## Ta (Im-3m): Solid solubility limit of Fe in bcc Ta at 1400 °C, given as the Ta content of the Fe-saturated solid solution (the remaining 6 at.% is Fe; a lower Ta content means more Fe dissolves)
Lab-measured results
value: 94 at.% Ta